AuZn is a metal, with no gap.

Au₂Pb is a metal, with no gap.

Going from KPAuSe₃ to NaAu(IO₃)₄, the gap rises from 1.93 eV to 2.6 eV.

AuMn is a metal, with no gap.

What is the gap of EuAuIn? It has none, as it is a metal.